How wide is the bandgap in Gd2InSbO7? It's about 2.9 eV. The bandgap of EuRhIn is 0 eV, as it is metallic. In3Sn is a metallic conductor, and has no bandgap. La3In has no bandgap: it is a metal. NaIn5S8 has a 2.4 eV bandgap. Ga0.51In0.49P ($E_g$ = 1.9 eV) is a semiconductor.